Bandgap
- RhTa: 0 eV
- BTa₂: 0 eV
- (TaSe₄)₂I: 0.26 eV
- PbTa₄O₁₁: 3.8 eV
- Tl₃TaS₄: 2.6 eV
- KTaN₂: 2.5 eV
- CsTaGeS₅: 1.99 eV
- Ta₃Pt: 0 eV
- K₄Ce₂Ta₁₀O₃₀: 2.3 eV
- CoTa₂O₆: 3.22 eV